EuGa2Te4 and GaTe0.65Se0.35 have band gaps of 1.1 and 1.8 eV, respectively.

Dicesium telluride is a wide-gap material. Its band gap is around 3.3 eV.

The conduction band of AgTe lies about 0.73 eV above its valence band.

What is the band gap of Pt3Te4? It has none, as it is a metal.

How wide is the band gap in beryllium telluride (BeTe)? It's around 2.8 eV.

PbBi2Te4 exhibits a band gap of 0.2 eV.

Consider lanthanum orthotellurate, which has a band gap of approximately 4.3 eV.

What is the band gap of Cd0.877Zn0.123Te? It is approximately 1.58 eV.

Take the band gap of bismuth tellurium chloride (BiTeCl) to be approximately 0.7 eV.